SrCuSF (Eg = 3.1 eV) is a wide-gap material.

For Cu6PS5Br, the band gap is 2.2 eV.

BaCu13 is a metal, with no band gap.

K3Cu3Th2S7's band gap is approximately 2.49 eV.

Eg(Cu3BiS3) = 1.2 eV.

The valence and conduction bands of NaCu2O2 are separated by 2.25 eV.